BaCr2As2
Bandgap: 0 eV

AsI3
Bandgap: 2.08 eV

Ba2As1.25Sb0.75S5
Bandgap: 1.82 eV

NbAs
Bandgap: 0 eV